Experimental results

When Cu2Ga0.01Ge0.99Se3 (Imm2) is measured, the mean speed of sound is 2.41 km/s.

Researchers measured SrSi2 (P4132, polycrystal) and found that its mean speed of sound is 3.62 km/s.